The band gap of silver chromium diselenide is 0.5 eV.

E_g(NbAgSe2O7) = 3.12 eV.

Ag2SnSe3 is a semiconductor whose band gap is 0.81 eV.

What is the band gap of Nb3Ag? It has none, as it is a metal.